The accepted value for the band gap of CsZnHoTe3 is approximately 2.12 eV. ZnSiP2 is characterized by a band gap of approximately 2.1 eV. With a band gap of 2.5 eV, Zn0.07Cd0.93S is a semiconductor. BaZn2As2 has a 0.23 eV band gap. The band gap of ZnP2 (P41212) is 2.21 eV. It takes about 1.88 eV to lift an electron across the band gap of BaZnSnSe4.